| Compound | E_g (eV) |
|---|---|
| CeRhIn5 | 0 |
| CeRh | 0 |
| Bi3Rh | 0 |
| CeRu2Ge2 | 0 |
| RuW | 0 |
| EuRu4Sb12 | 0 |
| YRuO3 | 0.07 |
| Al2Ru | 0.3 |
| Ru2Sc | 0 |
| ZrRuSi | 0 |